The band gap is 2.1 eV in KGaSnS4, against 1.58 eV in Mn2Ga2S5. For CoGa3, the band gap is zero. It takes approximately 1.94 eV to lift an electron across the band gap of HoFe0.5Cr0.5O3.